Experimental results

Measurements on Pr2CuO4 (I4/mmm) yield a unit cell of a = 3.962 Å, c = 12.214 Å, 13.69 Å³ per atom.
Measurements on BaCeO3 (Pnma) yield a unit cell of a = 6.209 Å, b = 8.76 Å, c = 6.221 Å, 16.92 Å³ per atom.
Measurements on Te2AuI (Pmma) yield a unit cell of a = 12.579 Å, b = 4.056 Å, c = 4.741 Å, 30.24 Å³ per atom.
By experiment, one obtains for Sn0.985Pb0.015 (I41/amd) a unit cell of a = 5.839 Å, c = 3.184 Å.
Measurements on MnH8C6S2O4 (P21212, 294 K) yield a unit cell of a = 5.704 Å, b = 9.31 Å, c = 8.258 Å, 10.44 Å³ per atom.
By experiment, one obtains for BaCuSi2O6 (I41/acd) a unit cell of a = 9.975 Å, c = 22.289 Å, 13.86 Å³ per atom.
By experiment, one obtains for C6H5O4N2F (P21/c, 294 K) a unit cell of 10.24 Å³ per atom.
Measurements on AgGdMo2O8 (I-4) yield a unit cell of a = 5.252 Å, c = 11.518 Å.